As measured, LuIr (Pm-3m, cubic, CsCl type, calorimetric) is found to have a Debye temperature of 254.7 K.
In0.973Te (Fm-3m, calorimetric) was studied experimentally, and its Debye temperature equals 162 K.
CuGe2P3 (F-43m, elastic) was studied experimentally, and its Debye temperature equals 429 K.
As measured, LaRh2As2 (P4/nmm, tetragonal CaBe2Ge2-type, calorimetric) is found to have a Debye temperature of 300 K.
Tl5Te3 (I4/mcm, calorimetric) was studied experimentally, and its Debye temperature equals 96 K.
Fe0.616Ni0.384 (Fm-3m, elastic) was studied experimentally, and its Debye temperature equals 398 K.
As measured, Lu2InPd2 (P4/mbm, polycrystal, calorimetric) is found to have a Debye temperature of 190 K.
Pd17Se15 (Pm-3m, ceramic, cubic Pm-3m, calorimetric) was studied experimentally, and its Debye temperature equals 233.3 K.